Laboratory data

CaEuZr2O6 (Pnma, 300 K) by measurement -> unit cell a = 5.794 Å, b = 8.138 Å, c = 5.712 Å
Na4UC8S6O10 (P-1, 293 K) by measurement -> unit cell 23.96 Å³ per atom
SnSe (Pnma, orthorhombic Pnma (low-temperature phase)) by measurement -> unit cell c = 11.5 Å
BH4NF4 (Pnma, 140 K) by measurement -> unit cell a = 8.808 Å, b = 5.908 Å, c = 7.243 Å, 9.42 Å³ per atom
LuAl3 (Pm-3m) by measurement -> unit cell a = 4.19 Å
MoNiP8 (P-31c) by measurement -> unit cell a = 6.235 Å, c = 8.747 Å
C2H4N2O2 (P21/c, 100 K) by measurement -> unit cell a = 3.493 Å, b = 6.195 Å, c = 8.952 Å
LaOF (Fm-3m) by measurement -> unit cell a = 5.756 Å